The valence and conduction bands of Ba₃FeS₄Cl are separated by 1.65 eV. Iron diphosphide has a 0.37 eV band gap.